Table 6. Band gap of some solids
Material	E_g (eV)
PrB2Rh2C	0
PrAg2In	0
Lu0.5Pr0.5VO4	3.21
Pr2TeO2	2.6
MnPt	0
Li2PtO3	2.3
SmPt2Si2	0
LaPt2Ge2	0
ThPt2	0
Au0.5Pt0.5	0